Pb19As26S58
Band gap: 1.59 eV

GeS0.39Se0.61
Band gap: 1.33 eV